Table 5. Bandgap of some solids
Material	$E_g$ (eV)
KSbP₂S₆	2.9
Al0.2Ga0.8Sb	0.94
Li₃Sb (hexagonal)	1.0
Sr₃SbN	1.15